Researchers measured ScIrGe (Pnma, powder) and found that its unit cell is c = 7.48 Å.
When BMo2 (I4/mcm) is measured, the unit cell is a = 5.54 Å, c = 4.74 Å.
Researchers measured RbYS2 (R-3m) and found that its unit cell is a = 4.04 Å.
Researchers measured UP2Pb2O10 (P-1) and found that its unit cell is 15.3 Å³ per atom.
When Cd0.94Cu0.06O (Fm-3m, film) is measured, the unit cell is a = 4.67 Å.
When La(BO2)3 (C2/c) is measured, the unit cell is b = 8.16 Å.
When V0.78Al0.22 (Im-3m) is measured, the unit cell is a = 3.05 Å.
Researchers measured HfFeGe (P-62m, powder) and found that its unit cell is a = 6.57 Å.
Researchers measured TlCaZrF7 (Cmcm, powder) and found that its unit cell is b = 11.16 Å.
When Be2SiO4 (R-3) is measured, the unit cell is a = 12.48 Å, c = 8.26 Å, 8.9 Å³ per atom.
Researchers measured CaCo2Si2 (I4/mmm) and found that its unit cell is a = 3.92 Å, c = 9.92 Å.
When Ba7B4S13 (C2/c) is measured, the unit cell is 25.8 Å³ per atom.
When Ba2La2Ni(WO6)2 (R-3, powder, 295 K) is measured, the unit cell is a = 5.66 Å, c = 27.35 Å.
Researchers measured Er2Mn2O7 (Fd-3m, powder) and found that its unit cell is a = 9.87 Å.
Researchers measured Sr2CoO3F (I4/mmm, powder, K2NiF4-type layered perovskite) and found that its unit cell is a = 3.83 Å, c = 13.22 Å.
When Cs2Cu3SnF12 (R-3m, powder, rhombohedral high-temperature phase, hexagonal setting, 200 K) is measured, the unit cell is a = 7.13 Å, c = 20.29 Å.